RbEr₂AsS₇ has a 2.42 eV band gap.

With a band gap of approximately 2.16 eV, Rb₂Sn₂S₈ is a semiconductor.

With a band gap of about 3.1 eV, RbVO₃ is a wide-gap material.

The band gap in Rb₂Te amounts to 3.3 eV.

For RbPb₂Br₅, E_g = 3.51 eV.

RbZn₄As₃ is known to have a band gap of about 0.58 eV.

With a band gap of around 2.38 eV, Rb₂TeCl₆ is a semiconductor.

RbC₈ is a metal (E_g = 0 eV).

Rb1.56Ni0.78Ti7.22O16 is a semiconductor. Its band gap is about 2.45 eV.

PuCoGa₅ is a metallic conductor, and has no band gap.